compound, source, value [1e-3 (relative volume change)]
"Mn3GaN (Pm-3m, powder, 10 K): Spontaneous volume magnetostriction at 10 K: relative volume of the triangular antiferromagnetic state over that of the paramagnetic state extrapolated to the same temperature (positive means the ordered state is larger; 19.10e-3 is 1.91%)", measured, 19.1